CsBe2BO3F2 has an energy gap of 8.23 eV.

NbBe2 is metallic, so its energy gap is 0 eV.

What is the energy gap of RhBe2? It has none, as it is a metal.

Be5Ir has an energy gap of 0 eV. It is a metal.

It takes 5.5 eV to lift an electron across the energy gap of BeS.

Be13Eu has an energy gap of 0 eV. It is a metal.